{"formula": "Mg3ReH7 (P63/mmc, powder)", "source": "measured", "unit cell": "a = 4.862 Å, c = 10.594 Å"}
{"formula": "V1.8Mo0.2O3 (R-3c, 295 K)", "source": "measured", "unit cell": "a = 4.941 Å, c = 14.163 Å"}
{"formula": "BaCeI4 (C2/c)", "source": "measured", "unit cell": "40.05 Å³ per atom"}
{"formula": "Cd0.97Al0.03Cr2Se3.93 (Fd-3m)", "source": "measured", "unit cell": "a = 10.743 Å"}
{"formula": "Hf2TeB (P63/mmc)", "source": "measured", "unit cell": "a = 3.604 Å"}
{"formula": "BaCrSi4O10 (P4/ncc)", "source": "measured", "unit cell": "a = 7.531 Å, c = 16.052 Å, 14.23 Å³ per atom"}
{"formula": "C5H9Cl4Hg2NO2 (P1, 293 K)", "source": "measured", "unit cell": "13.73 Å³ per atom"}
{"formula": "BaDy2PdO5 (P4/mbm)", "source": "measured", "unit cell": "a = 6.543 Å, c = 5.857 Å, 13.93 Å³ per atom"}